Ag2ZnSiS4 has a 3.28 eV band gap. Ta3Si has a band gap of 0 eV. It is a metal. Iron monosilicide (E_g = 0.06 eV) is a narrow-gap material. The band gap of SmPt3Si is 0 eV, as it is metallic. The accepted value for the band gap of iron disilicide is around 0.85 eV. Li2CdSiS4 is a wide-gap material whose band gap is 3.76 eV.